Band-gap energy
- SrFe₄As₁₂: 0 eV
- Sr₂ZnMoO₆: 2.7 eV